YSi3Ni has no band gap: it is a metal. NiSi has a band gap of 0 eV. It is a metal.